The accepted value for the band gap of Na2Zn2S3 is about 3.6 eV. The band gap in ZnTa2O6 amounts to 4.36 eV. Ag2ZnGeS4 exhibits a band gap of about 2.5 eV. The band gap is 1.86 eV in ZnLa2Se4, against 0.23 eV in BaZn2As2. Zn0.9Ga0.1N0.1O0.9 is known to have a band gap of around 2.82 eV.